Energy gap
- Cu2HgSnSe4: 0.17 eV
- PbTe0.55Se0.35S0.1: 0.32 eV
- BaHgGeSe4: 2.49 eV
- FeAsSe: 0.6 eV